Na₂In₂GeS₆ is a wide-gap material whose band gap is 3.17 eV. NaHfCuS₃ (E_g = 1.5 eV) is a semiconductor. Consider Ba₂AlSbS₅, which has a band gap of about 2.57 eV. Ti0.2Ta0.8S2 is a metal, with no band gap. E_g(ScTlS₂) = 1.51 eV. LaGaS₂O is a semiconductor whose band gap is 3.0 eV. Cu2CdGeS1.6Se2.4 is characterized by a band gap of about 1.61 eV. E_g(InS) = 1.9 eV. Consider Ba₃ScInO₅Cu₂S₂, which has a band gap of 2.41 eV. C₂H₈CdI₂N₄S₂ is characterized by a band gap of 3.83 eV.